Table 8. Forbidden gap of some solids
Material	E_g (eV)
La₃InO	0
YIn₃	0